compound, source, unit cell
K0.88Ti3.12Fe0.88O8 (I4/m), experimental, "a = 10.125 Å, c = 2.979 Å"
Ag (Fm-3m), experimental, a = 4.089 Å
"MnPt3 (Pm-3m, film, 100 nm)", experimental, a = 3.87 Å
"Hf3Ge (P42/n, polycrystal)", experimental, c = 5.426 Å